The band gap of V5Ge3 is 0 eV, as it is metallic. LiMgP0.83V0.17O4's band gap is 3.9 eV. The band gap is 2.67 eV in calcium pyrovanadate (Ca2V2O7), against 2.24 eV in divanadium pentoxide (V2O5). The band gap of V3Pt is 0 eV, as it is metallic. Consider zinc metavanadate (ZnV2O6), which has a band gap of about 2.09 eV. Consider Ba3(VO4)2, which has a band gap of approximately 3.8 eV. Ti0.875V0.125O2's band gap is around 2.59 eV. The valence and conduction bands of lanthanum vanadium trioxide are separated by 1.1 eV. For V3As, the band gap is zero.